Table 5. Gap of some solids
Material	E_g (eV)
Zn0.92Cd0.08Se	2.61
ZnTe	2.26
ZnTiO₃	3.1
Sr₂ZnCu₂(SO)₂	2.7
Na₆ZnS₄	3.47
Zn0.59Be0.41Se	3.64